The conduction band of Cd0.2995Hg0.7005Te lies around 0.23 eV above its valence band. SbTeI is known to have a bandgap of approximately 1.28 eV.